The band gap is 1.28 eV for antimony telluride iodide (SbTeI), 0.72 eV for Hg₃In₂Te₆, 2.3 eV for BaCuTeF and 0.89 eV for Cu0.55Ag0.4InTe2.